| Crystal | Band gap (eV) |
|---|---|
| Pb3Nb4O13 | 2.95 |
| Sr3Ti2O7 | 3.2 |
| Bi2MoO6 | 2.7 |
| perchlorate of potash (KClO4) | 6.0 |
| Ga4B2O9 | 4.46 |
| Ca0.98Mg0.02TiO3 | 3.44 |